Hg5In2Te8
Gap: 0.7 eV

InF3
Gap: 8.2 eV

YIn3
Gap: 0 eV

In4S5
Gap: 0.9 eV

Ga0.5In0.5As
Gap: 0.72 eV

HgIn2Se4
Gap: 1.45 eV